Researchers measured MoF6 (Im-3m) and found that its melting point is 291 K.

When Co2SiO4 (Pnma) is measured, the melting point is 1690 K.